{"formula": "Cd(InS2)2 (Fd-3m, nanostructure): Absorption edge of CdIn2S4 with sulfur vacancies (mainly at the surface, made by Ar/H2 annealing at 500 °C; amount not given): about 579 nm, red-shifted from about 554 nm in the pristine sample, so the gap narrows slightly", "source": "experimental", "value [nm]": 579}
{"formula": "NaMgF3 (Pnma, 80 K): Wavelength of the optical absorption band assigned to the F centre (a fluorine vacancy holding one electron; the two fluorine sites not distinguished) in NaMgF3, created by prolonged X-irradiation at 80 K", "source": "experimental", "value [nm]": 290}
{"formula": "SrTiO3 (Pm-3m, powder): Wavelength at the centre of the broad sub-gap absorption band that appears when a nominal 5% of the Ti in SrTiO3 is replaced by Cu, ascribed mainly to the d-d transition of octahedral Cu2+ (approximate)", "source": "experimental", "value [nm]": 750}
{"formula": "MoN (P-6m2, film): Lattice constant c of P63mc MoN (δ3), whose cell is doubled along a and c relative to WC-type MoN (δ1, with nitrogen stacking faults), which has c = 0.2810 nm in the same study", "source": "experimental", "value [nm]": 0.56281}
{"formula": "TaGaO4 (P2/c, powder): Wavelength of the Cr3+ 4A2 to 4T1 excitation peak, a d-d transition below the host gap, in GaTaO4 with 0.6% of the Ga replaced by Cr (Cr assigned to the Ga site, not the Ta site), at room temperature", "source": "experimental", "value [nm]": 485}
{"formula": "KBr (Fm-3m): Wavelength of the Tl+ C absorption band (the dipole-allowed Tl+ 6s2 to 6s6p transition, inside the host gap) in KBr with 0.0125 mol% Tl on K sites; approximate peak position", "source": "experimental", "value [nm]": 210}
{"formula": "ZnTe (F-43m, film): Approximate cubic lattice constant shared by undoped and Sb-doped ZnTe films (up to about 13 at% Sb); X-ray diffraction showed no noticeable change on adding Sb", "source": "experimental", "value [nm]": 0.613}
{"formula": "BaZrO3 (Pm-3m, powder, 295 K): Wavelength of the optical absorption shoulder that appears on the long-wavelength side of the band edge when BaZrO3 is doped with a nominal 0.5 mol% Ce (absent in the undoped powder annealed alike)", "source": "experimental", "value [nm]": 300}